Table 7. Band gap of some solids
Material	$E_g$ (eV)
BaTiS3	0.3
Ba2As1.25Sb0.75S5	1.82
Ba2Mn2Sb2O	0.59
Ba2ZnS3	3.18
Ba0.999Eu0.001ClI	6.26
Ba2LaBiO6	1.6